Measured properties

MnCoGe (Pnma, orthorhombic TiNiSi-type) | experimental | saturation moment per atom 1.287 μB
NaGdGeO4 (Pnma, polycrystal, 0.4 K) | experimental | saturation moment per atom 1.01 μB
CeTiGe3 (P63/mmc, along c) | experimental | saturation moment per atom 0.32 μB
FeSnRh2 (I4/mmm) | experimental | saturation moment per atom 0.925 μB